Zn0.4Mg0.6WO4
Bandgap: 4.76 eV

CeZn
Bandgap: 0 eV